formula, source, direction of the moments
"ErInPd (P-62m, by neutron diffraction)", experimental, along c
KCuF3 (I4/mcm), experimental, in the basal plane
"EuRhGe3 (I4mm, from the magnetic susceptibility, on a single crystal)", experimental, in the basal plane
"CoTa2O6 (P42/mnm, turned by 90° between successive magnetic planes, by neutron diffraction)", experimental, in the basal plane